Take the band gap of Cs2CdGe3S8 to be 3.38 eV.

Cs2KBiCl6 is a wide-gap material. Its band gap is around 3.35 eV.

The band gap in Cs4MnSb2Cl12 amounts to 2.98 eV.

The band gap in CsCu2Br3 amounts to approximately 3.89 eV.

Cr23C6 has a band gap of 0 eV. It is a metal.

The band gap in chromium antimony triselenide (CrSbSe3) amounts to 0.7 eV.